Reported measurements

formula, source, value [K]
"MnNi (Pm-3m, polycrystal): Martensite start temperature, at which the cubic phase begins to turn into monoclinic 10M martensite on cooling, in slightly Ni-rich Ni51.3Mn33.2In15.5 (In on about 31% of the Mn sites of NiMn); down from 760 K at 5 at.% In", measured, 304